CsBa2SnS4Cl has a band gap of about 2.6 eV.

BaBiTe3 is a narrow-gap material whose band gap is 0.26 eV.

Ba2InO3F ($E_g$ = 4.28 eV) is a wide-gap material.

It takes around 3.09 eV to lift an electron across the band gap of barium divanadate (Ba2V2O7).

Consider BaHf0.45Zr0.55S3, which has a band gap of 1.88 eV.

Ba2Cd2Cu2S5 exhibits a band gap of 2.21 eV.